Table 2. Energy gap of some solids
Material	Eg (eV)
HfO2	5.8
Pb5(VO4)3Cl	2.99
Sr3Ti2O7	3.2
SnO2	3.6